Niobium ditelluride is metallic, so its band gap is 0 eV. Niobium(V) chloride is a semiconductor. Its band gap is 2.7 eV. For niobium dioxide (NbO2), the band gap is about 0.88 eV. What is the band gap of Na8Mn2(Ge2Se6)2? It is about 1.95 eV. How wide is the band gap in sodium manganese orthophosphate (NaMnPO4)? It's around 5.18 eV. Cesium sodium iron chloride (E_g = 2.07 eV) is a semiconductor.